NdVO₄ (zircon) possesses a bandgap of 3.72 eV.

Consider CsBa₂Nb₃O₁₀, which has a bandgap of around 3.25 eV.